KClO4 (E_g = 6.0 eV) is an insulator.

Take the bandgap of Cs2SnCl2.57Br3.43 to be about 3.51 eV.

Take the bandgap of CsPbBr2.1Cl0.9 to be 2.47 eV.

Take the bandgap of CsTl0.84Cl3 to be 2.5 eV.